| Crystal | Forbidden gap (eV) |
|---|---|
| TiSi2 | 0 |
| Cr3Si | 0 |
| Li2In2SiS6 | 3.61 |
| SmOCl | 4.74 |
| SmSF | 2.53 |
| Sm4Se3O4 | 1.9 |
| SmMo6S8 | 0 |
| Sm2Ti2O7 | 3.5 |
| (K3I)SmB12(GaS4)3 | 2.35 |
| CsSmGeSe4 | 2.2 |